What is the band gap of MoGe2? It has none, as it is a metal.

MoP2 has no band gap: it is a metal.

It takes around 1.54 eV to lift an electron across the band gap of Li2CuMo2O8.

What is the band gap of Mo2NiB2? It has none, as it is a metal.

With a band gap of 1.0 eV, MnSb2S4 is a semiconductor.

MnSe has a 2.5 eV band gap.

LaMnPO is a semiconductor whose band gap is about 1.0 eV.

Another example is MnCd4Te5, with a band gap of approximately 1.72 eV.

The conduction band of SrMnGe2O6 lies 3.39 eV above its valence band.

Mn is a metal, with no band gap.